Band-gap energy
- RbSc(SeO₃)₂: 4.9 eV
- cerium scandate: 2.91 eV
- scandium monophosphide (ScP): 1.1 eV
- Cu₃ScS₃: 1.86 eV
- Mg(ScSe₂)₂: 2.3 eV
- CsSc(SeO₃)₂: 5.2 eV